compound & method & band gap [eV] \\
\hline
SnS2 (P-3m1, nanostructure, hexagonal layered, optical absorption) & experiment & 2.1 \\
Cu2ZnGeS1.56Se2.44 (I-4, external quantum efficiency edge) & experiment & 1.6 \\
Al0.48In0.52As (F-43m, photoluminescence, 300 K) & experiment & 1.4 \\
KMgBi (P4/nmm, scanning tunnelling spectroscopy, 5.2 K) & experiment & 0.02 \\
PbI2 (P63mc, 4-layer polytype, 1.5 K) & experiment & 2.5 \\
PbO (P4/nmm, film, mainly tetragonal alpha, soft x-ray emission and absorption spectroscopy, 300 K) & experiment & 2.1 \\
EuIr4In2Ge4 (I-42m, optical) & experiment & 0.3 \\
InBiSe3 (R-3m, optical) & experiment & 0.8 \\
Al0.9Ga0.1As0.556Sb0.444 (F-43m, photocurrent onset at room temperature) & experiment & 1.6 \\
LaTaON2 (C2/m, powder, monoclinic perovskite, UV-vis diffuse reflectance) & experiment & 1.9 \\
HfSe3 (P21/m) & experiment & 1.0 \\
Ga0.4In1.6Se3 (P61, position of the exponential absorption edge (optical pseudogap), along c, 295 K) & experiment & 2.0 \\